| Crystal | Forbidden gap (eV) |
|---|---|
| KAgPSe3 | 2.39 |
| Sn2P2Se6 | 1.73 |